Measurements on SiO2 (P42/mnm) yield a shear modulus of 220.3 GPa.

Measurements on TiSi2 (Fddd) yield a shear modulus of 116.9 GPa.